Table 9. Band gap of some solids
Material	Eg (eV)
Sr2Ni0.4Zn0.6TeO6	3.86
Sc3NiC4	0
NpN	0
Np	0